Energy gap
- Li2TeS3: 1.95 eV
- Li2CdSiS4: 3.76 eV
- LiNb0.75Ta0.25O3: 4.1 eV
- LiMgBi: 0.4 eV
- Li2SrTa2O7: 3.9 eV
- LiGaGe2Se6: 2.64 eV
- lithium niobate (LiNbO3): 4.0 eV
- lithium indium ditelluride (LiInTe2): 1.5 eV
- trilithium bismuthide: 0.7 eV
- Li2PdO3: 2.29 eV